Values from experiment

In2O3 (Ia-3, powder): Initial rise of the highest observed Raman mode (Tg, 628 cm-1) with hydrostatic pressure at room temperature: linear term of a quadratic fit, data to about 30 GPa (quadratic term -0.09 cm-1/GPa^2); positive means stiffening | experimental | value 6 cm-1/GPa
AlN (P63mc, wurtzite, 300 K): E2(high) linear coefficient, run 2 (methanol-ethanol medium) | experimental | value 4.65 cm-1/GPa
CaCrO4 (I41/amd, powder, 295 K): Average pressure coefficient of the Raman frequency of the symmetric Cr-O stretching mode (nu1) of zircon-type CaCrO4 under hydrostatic compression (not biaxial strain) from 0 to 4.3 GPa at room temperature; positive means the frequency rises with pressure | experimental | value 5.29 cm-1/GPa